- Fe2SiO4 (Pnma): elastic constant C12 (measured) 94 GPa
- Ni (Fm-3m): elastic constant C12 (measured) 155 GPa
- Bi (R-3m, 300 K): elastic constant C12 (measured) 25 GPa
- Pt (Fm-3m, 300 K): elastic constant C12 (measured) 246 GPa
- Ca(HO)2 (P-3m1): elastic constant C12 (measured) 30 GPa
- Te (P3221): elastic constant C12 (measured) 8 GPa
- TePb (Fm-3m, 300 K): elastic constant C12 (measured) 7 GPa